LiNb0.3Ta0.7O3 has a band gap of 4.09 eV.

How wide is the band gap in lanthanum scandate (LaScO3)? It's around 6.0 eV.

BiOIO3 is a wide-gap material. Its band gap is about 3.2 eV.

LuRhO3 is a semiconductor with a band gap of 2.2 eV.